Table 2. Band gap of some solids
Material	Eg (eV)
copper(II) pyrovanadate	2.2
CuAl0.5Ga0.5O2	2.84
NaZrCuSe3	1.0
KHfCuS3	1.7
K2Cu2Sn2Se6	1.04
CuBi2O4	1.75